Some typical values of the band gap are 2.2 eV for CsTaN₂ and 4.75 eV for Sr₅Ta₄O₁₅.